Some typical values of the band gap are 3.51 eV for Cs2SnCl2.57Br3.43, 5.35 eV for LaOBr, 1.48 eV for CrBr₃, 2.06 eV for Tl₂TeBr₆, 6.16 eV for Cs2NaY0.997Ce0.003Br6, 1.56 eV for Cs₂Sn₂Br₃I₃, 2.1 eV for CsSnBr2.01Cl0.99, 0.22 eV for BiBr, 2.9 eV for CsEuBr₃ and 2.72 eV for CdSnSBr₂.